Band gap
- LaNi2P2: 0 eV
- LaNiAl: 0 eV
- BaNi2P2: 0 eV
- Sc3NiC4: 0 eV